Ir2Th is metallic, so its band gap is 0 eV.

UIr is metallic, so its band gap is 0 eV.

Ba3Ir4Ge16 is a metal, with no band gap.

Zr3Ir has a band gap of 0 eV. It is a metal.

What is the band gap of IrSb2? It is approximately 0.98 eV.

UIrGa is a metal, with no band gap.

CeIr2 has no band gap: it is a metal.

ZrIrSb is a semiconductor whose band gap is around 1.9 eV.

What is the band gap of Ir? It has none, as it is a metal.

For LiGa2Ir, the band gap is zero.